Values from experiment

Task: give the experimental result for BaZnF4 (Cmc21, 290 K).
Answer: unit cell a = 4.204 Å, b = 14.573 Å, c = 5.848 Å, 14.93 Å³ per atom

Q: What unit cell has been measured for C12H7Br3O (P-1, 293 K)?
A: 13.87 Å³ per atom.

Task: give the experimental result for Ba2H3NO6 (P-62m).
Answer: unit cell a = 6.907 Å, c = 3.803 Å

Task: give the experimental result for CuH2C2N3 (P-1, 293 K).
Answer: unit cell 10.84 Å³ per atom

Task: give the experimental result for TlS (I4/mcm).
Answer: unit cell a = 7.79 Å, c = 6.79 Å

Q: What unit cell has been measured for C17H10N5O8S4 (P-1, 200 K)?
A: 11.90 Å³ per atom.

Task: give the experimental result for BaY2CuO5 (Pnma).
Answer: unit cell a = 12.179 Å, b = 5.659 Å, c = 7.133 Å, 13.66 Å³ per atom

Q: What unit cell has been measured for Pr(BO2)3 (C2/c, powder, 300 K)?
A: b = 8.098 Å.

Task: give the experimental result for Ce2SiSeO4 (Pbcm, 153 K).
Answer: unit cell a = 6.225 Å, b = 7.235 Å, c = 11.074 Å, 15.59 Å³ per atom

Task: give the experimental result for MnH2Se2O8 (P21/c).
Answer: unit cell 12.77 Å³ per atom

Task: give the experimental result for C2H6Cd (P21/c, 150 K).
Answer: unit cell b = 7.711 Å

Q: What unit cell has been measured for K3SmAs2S8 (C2/c, 220 K)?
A: 27.49 Å³ per atom.

Task: give the experimental result for RuS1.97 (Pa-3).
Answer: unit cell a = 5.609 Å

Task: give the experimental result for Fe3C (Pnma, 120 K).
Answer: unit cell a = 5.084 Å, b = 6.742 Å, c = 4.514 Å, 9.67 Å³ per atom

Q: What unit cell has been measured for Bi1.2Sb0.8S3 (Pnma)?
A: a = 11.325 Å.

Q: What unit cell has been measured for C4H8CuN2O4 (P21/c, 298 K)?
A: b = 5.116 Å.

Q: What unit cell has been measured for LiNbO3 (R3c, powder, ferroelectric rhombohedral, hexagonal setting)?
A: a = 5.149 Å, c = 13.862 Å.

Q: What unit cell has been measured for TaNi3 (P21/m)?
A: a = 4.532 Å, b = 5.125 Å, c = 8.632 Å.

Task: give the experimental result for Ag6Ge2O7 (P21).
Answer: unit cell 14.50 Å³ per atom

Task: give the experimental result for NaBr (Fm-3m, 298 K).
Answer: unit cell a = 5.97 Å

Task: give the experimental result for La3NiGaS7 (P63, powder).
Answer: unit cell a = 10.116 Å, c = 6.016 Å

Task: give the experimental result for Rb2SiF6 (Fm-3m, powder).
Answer: unit cell a = 8.44 Å

Q: What unit cell has been measured for InAu3 (Pmmn)?
A: a = 4.746 Å, b = 5.864 Å, c = 5.168 Å, 17.98 Å³ per atom.

Q: What unit cell has been measured for PuIr2 (Fd-3m)?
A: a = 7.518 Å, 17.70 Å³ per atom.